Fe₅Si₃ has no band gap: it is a metal. The accepted value for the band gap of La₄FeSb₂S₁₀ is around 1.0 eV. Another example is FeSi₄P₄, with a band gap of 1.18 eV. Iron ditelluride (Eg = 0.92 eV) is a semiconductor. Bismuth iron chromium oxide (Bi₂FeCrO₆) is a semiconductor with a band gap of around 1.5 eV. BaFe₂Al₉ has no band gap: it is a metal. What is the band gap of Fe₃Th₇? It has none, as it is a metal. Going from iron disilicide (FeSi₂) to Fe1.4Ga0.6O3, the band gap rises from 0.85 eV to 2.46 eV. Iron monoarsenide is a metallic conductor, and has no band gap.